Nd3WO6Cl3 possesses a band gap of 3.66 eV. Neodymium monoselenide is metallic, so its band gap is 0 eV.